The accepted value for the band gap of calcium magnesium silicide (CaMgSi) is approximately 0.26 eV.

For Na₂CaV₄O₁₂, the band gap is 2.92 eV.

With a band gap of 2.67 eV, calcium pyrovanadate is a semiconductor.

The accepted value for the band gap of Na₂Ca₂(CO₃)₃ is approximately 6.05 eV.

The band gap of calcium hexaboride (1.0 eV) is narrower than that of tricalcium dinitride (Ca₃N₂) (1.55 eV).

The accepted value for the band gap of calcium pyroniobate (Ca₂Nb₂O₇) is around 4.3 eV.

Ca₅MnPb₃ has a band gap of 0 eV. It is a metal.

Ca₅Mg₄(VO₄)₆ is known to have a band gap of around 2.59 eV.

Cd0.5Ca0.5O is known to have a band gap of about 2.83 eV.